Values from experiment

| compound | value [at% Li], experimental |
|---|---|
| In (I4/mmm): Solid solubility limit of Li in tetragonal indium: the approximate greatest Li content of the In-rich solid solution, from the measured Li-In phase diagram | 1.5 |